PtBiSe
Bandgap: 0 eV

SrPt2As2
Bandgap: 0 eV

PtGe2
Bandgap: 0 eV

Tl2Pt3
Bandgap: 0 eV

PtTe
Bandgap: 0 eV

CePt5
Bandgap: 0 eV